Cs₆Sn₂Se₄(PSe₅)₂ possesses a forbidden gap of about 2.09 eV. The conduction band of CsZnErSe₃ lies 2.63 eV above its valence band. In2FeS3.6Se0.4 is characterized by a forbidden gap of around 1.33 eV. Ga0.6In1.4Se3 is a semiconductor whose forbidden gap is 2.09 eV. E_g(TlSbP₂Se₆) = 1.68 eV. RhSe₃ is characterized by a forbidden gap of about 0.7 eV. CsInSn₂Se₆ and ZnSc2S2.8Se1.2 have forbidden gaps of 1.78 and 1.83 eV, respectively. ZnSe0.5Te0.5 exhibits a forbidden gap of 2.3 eV. Silver bismuth diselenide (AgBiSe₂) is known to have a forbidden gap of approximately 0.6 eV.